For Cs2FeAgCl6, $E_g$ = 1.55 eV. For Cs2Hg3S4, the band gap is about 2.81 eV.